The gap of zinc germanium dinitride (ZnGeN₂) (3.3 eV) is narrower than that of gadolinium stannate (Gd₂Sn₂O₇) (4.9 eV).

The gap is 2.54 eV in CsHgGdSe₃, against 1.41 eV in gadolinium cuprate.

The accepted value for the gap of gadolinium sesquichloride is 0.85 eV.

PbGd₂Te₄'s gap is 0.46 eV.

Gd₂Ti₂S₂O₅ ($E_g$ = 1.88 eV) is a semiconductor.

Gadolinium oxide (Gd₂O₃) has a 5.3 eV gap.

Gadolinium monotelluride is a metal ($E_g$ = 0 eV).

For GdMo₆S₈, the gap is zero.